For Mg0.375Mn0.625GeN2, the band gap is around 2.7 eV. Li0.9Zn0.1Ge1.9Ga0.1N3 is a wide-gap material with a band gap of 3.72 eV. Another example is Ag0.5Ga0.5Ge0.5Se2, with a band gap of 1.86 eV. Y3Ru4Ge13 is a metal (Eg = 0 eV).